| Crystal | E_g (eV) |
|---|---|
| Sr2ScO3F | 5.38 |
| SrHfO3 | 6.1 |
| SrIBr | 5.7 |
| SrBiClO2 | 3.5 |
| SrLiAl3N4 | 4.7 |
| SrCd2P2 | 1.29 |